Reported measurements

compound	band topology (experimental)
TlBiSe2 (R-3m, by angle-resolved photoemission, on a single crystal)	strong
HgPt2Se3 (P-3m1, coexisting with a weak topological phase, at about 6 K, by angle-resolved photoemission, on a single crystal)	crystalline
CoSi (P213, by angle-resolved photoemission, on a single crystal)	touching
BiBr (C2/m, a higher-order topological insulator, at 30 K, by angle-resolved photoemission, on a single crystal)	crystalline
WC (P-6m2, with triple points, by angle-resolved photoemission)	touching
Sn (Fd-3m)	touching
SnTe (Fm-3m, at 30 and 130 K, by angle-resolved photoemission, on a single crystal)	crystalline
PbSe (Fm-3m, by scanning tunnelling spectroscopy and photoemission, on a single crystal)	trivial
PbBi4Te7 (P-3m1, by spin- and angle-resolved photoemission)	strong
PbBi2Te4 (R-3m, at 17 K, by angle-resolved photoemission, on a single crystal)	strong
KHgSb (P63/mmc, at 10 K, by angle-resolved photoemission, on a single crystal)	crystalline
RhSi (P213, below 20 K, by angle-resolved photoemission, on a single crystal)	touching